| Compound | Eg (eV) |
|---|---|
| Na2Nb4O11 | 3.6 |
| CaNbO2N | 2.0 |
| Rb7NbAs4 | 1.8 |
| Bi2InNbO7 | 2.7 |